| Crystal | $E_g$ (eV) |
|---|---|
| zirconium(II) iodide (ZrI₂) | 0.1 |
| Pb₅S₂I₆ | 1.8 |
| Nb₃Se₁₂I | 0.2 |
| lithium iodate | 4.37 |
| RbAu(IO₃)₄ | 2.5 |
| Cs₂TiBr₂I₄ | 1.04 |